composition & method & value [muB per atom (average over Fe and Pt)] \\
\hline
FePt3 (Pm-3m): Average magnetic moment per atom, over Fe and Pt together, of ferromagnetic near-FePt3 alloy (73.7 at.% Pt) in the chemically disordered fcc structure (A1, Fm-3m) rather than the ordered L1_2 (Pm-3m) one. This is the moment itself, not a difference between the phases & experiment & 1.22 \\